OsSbS
Band gap: 1.2 eV

TlSbS₂
Band gap: 1.56 eV

Mg3Sb1.2Bi0.8
Band gap: 0.24 eV

Mn(SbO₂)₂
Band gap: 2.65 eV